Cd0.45Mg0.55Se
Bandgap: 2.82 eV

SbSeBr
Bandgap: 1.84 eV